## Co2.1Mn0.9Si (Fm-3m, Heusler)
Experimental results
saturation moment per atom: 1.15 μB

## Y2Co7B3 (P6/mmm, polycrystal, 4.2 K)
Experimental results
saturation moment per atom: 0.1767 μB

## Tb(HO)3 (P63/m, along c)
Experimental results
saturation moment per atom: 1.286 μB

## YMn6Sn5.45Ga0.55 (P6/mmm, doped, hexagonal P6/mmm kagome (166 type), along c, 1.8 K)
Experimental results
saturation moment per atom: 0.8231 μB

## YCo4Al (P6/mmm, 4 K)
Experimental results
saturation moment per atom: 0.7 μB

## Nd2MnGaO6 (Pnma, 5 K)
Experimental results
saturation moment per atom: 0.608 μB

## LuFe2 (Fd-3m, 4.2 K)
Experimental results
saturation moment per atom: 0.99 μB

## MnB (Pnma, powder)
Experimental results
saturation moment per atom: 0.9182 μB